ZrS3 (P21/m): Wavelength of the excitonic absorption maximum at the Ti-rich end of the Zr1-xTixS3 series (x from 0 to 1); it lengthens monotonically with Ti content from 500.0 nm at the ZrS3 end by measurement -> value 960 nm
LiYbF4 (I41/a, 295 K): Intensity-weighted mean wavelength of the Yb3+ 4f-4f (2F5/2 to 2F7/2) emission band, over both polarisations, at room temperature in LiYb(1-x)Lu(x)F4 with x = 0.95 (5 at.% Yb in LiLuF4); a band position, not a shift from LiYbF4 by measurement -> value 997 nm
In2O3 (R-3c, nanostructure): Approximate peak wavelength of the room-temperature, below-gap photoluminescence attributed to oxygen-vacancy states in corundum-type In2O3 nanocrystals whose band gap is 2.89 eV by measurement -> value 500 nm
C (R-3m, powder, along c): Interlayer spacing d002 of graphite with 0.92 at.% substitutional boron (ideal pure graphite 0.3354 nm; the less well graphitised undoped control 0.33647 nm) by measurement -> value 0.33546 nm
Li2O (Fm-3m): Wavelength of the optical absorption band inside the gap of Li2O assigned to the F+ centre (oxygen vacancy holding one electron) by measurement -> value 310 nm
KI (Fm-3m, 80 K): Peak wavelength of the A absorption band (the lowest Pb2+ band, below the host's absorption edge) in Pb2+-doped KI single crystals at 80 K by measurement -> value 348 nm
MgTiO3 (R-3, nanostructure, 83 K): Wavelength of the sharp 2E to 4A2 emission line of the Cr3+ dopant (an internal d-d transition, not the band gap) in MgTiO3 with 0.1% of Mg replaced by Cr, at 83 K by measurement -> value 733.5 nm
SrTiO3 (Pm-3m): Centre wavelength of the sub-gap absorption band that appears when hydride replaces oxygen in SrTiO3, assigned to Ti3+ to Ti4+ intervalence charge transfer through the H- ligand; hydride content dilute (below 1H NMR detection) and not quantified by measurement -> value 585 nm
LiNbO3 (R3c): Wavelength of the UV absorption edge (where absorption reaches 20 cm-1) of as-grown LiNb0.30Ta0.70O3 (70% of Nb replaced by Ta) by measurement -> value 309.5 nm
Mo (Im-3m, film): In-plane lattice parameter a of the tetragonally distorted Mo layers in one single-crystal Mo/V(001) superlattice, with about 1/3 of the coherency strain relaxed (absolute value; layer thicknesses not stated in the abstract read) by measurement -> value 0.309 nm
TiAl (P4/mmm): In-plane lattice constant of gamma-TiAl holding 2.6 at.% Fe (46.1 at.% Al, 51.3 at.% Ti; the Fe solubility limit at 800 C), for the four-atom face-centred tetragonal cell, whose edge is sqrt(2) times the a of the two-atom P4/mmm cell by measurement -> value 0.3999 nm
Sr(Si3N4)2 (Imm2, powder): Wavelength of the additional red photoluminescence band seen under 460 nm excitation when O replaces 0.05 of the 8 N atoms per formula unit of SrSi6N8 (SrSi6N7.95O0.05, no rare-earth activator). It is a defect emission attributed to O on an N site, not the band gap; samples with and without O both emit at 452 nm under 370 nm excitation by measurement -> value 652 nm
TaGaO4 (P2/c, powder): Wavelength of the Cr3+ 4A2 to 4T1 excitation peak, a d-d transition below the host gap, in GaTaO4 with 0.6% of the Ga replaced by Cr (Cr assigned to the Ga site, not the Ta site), at room temperature by measurement -> value 485 nm
SrO (Fm-3m, powder): Peak wavelength of the blue Bi3+ dopant photoluminescence, within the host gap, of SrO powder with 0.2 mol% Bi under ultraviolet excitation by measurement -> value 445 nm
LiNbO3 (R3c): Wavelength of the UV absorption edge (where absorption reaches 20 cm-1) of congruent LiNbO3 with no Ta by measurement -> value 319.5 nm
CdF2 (Fm-3m): Approximate wavelength of the maximum of the broad absorption band that dilute In adds inside the band gap of reduced CdF2, due to photoionisation of the deep In state into the conduction band by measurement -> value 460 nm
WS2 (P63/mmc, film, 1 layer): Redshift of the photoluminescence peak of monolayer WS2 on doping with about 11.5 at% Er (EDX), relative to undoped monolayers grown the same way; positive means a longer wavelength by measurement -> value 7.9 nm
AgCl (Fm-3m): Peak wavelength of the below-gap luminescence band that appears in cooled AgCl crystals doped with a trace of Te (Ag2Te added to the melt) and grows with the amount of Te; the purest crystals emit at 485 nm. S and Se give the same band, so the authors assign it to silver interstitials or chlorine vacancies brought in by the dopant, not to a Te level or the band edge by measurement -> value 520 nm
LaB6 (Pm-3m, powder): Wavelength of the optical absorption minimum (the transmission window near the plasma edge) of nanocrystalline LaB6 powder with 80% of the La replaced by Ba; Ba shifts it to longer wavelength, from 622 nm in undoped LaB6 by measurement -> value 780 nm
InSb (F-43m, polycrystal): Ga-Sb nearest-neighbour bond length around a dilute Ga atom on an In site in InSb (XAFS on In1-xGaxSb alloys, extrapolated to 0.5% Ga); it is about 0.018 nm shorter than the In-Sb bond by measurement -> value 0.2665 nm
TaGaO4 (P2/c, powder): Wavelength of the Cr3+ d-d emission peak, below the host gap, in GaTaO4 with 0.02 Cr per formula unit (Cr two thirds on the Ga site and one third on the Ta site in the Rietveld model) by measurement -> value 835.89 nm
Al2O3 (R-3c, powder): Wavelength of the zero-phonon emission line of Mn4+ in corundum at low temperature, from the dopant's 2E excited level to its 4A2 ground level (0.05 at.% Mn, charge-compensated by 0.05 at.% Mg) by measurement -> value 676.3 nm
InSb (F-43m): Ga-Sb nearest-neighbour bond length around a dilute Ga atom on the In site of InSb (0.5% of In replaced), obtained by extrapolating XAFS bond lengths of more concentrated In1-xGaxSb alloys to this limit by measurement -> value 0.2665 nm
ZnO (P63mc, nanostructure): Wavelength of the near-edge ultraviolet absorbance maximum of ZnO nanoparticles doped with 1.0 mol% W, unshifted from that of undoped ZnO (also 367 nm) by measurement -> value 367 nm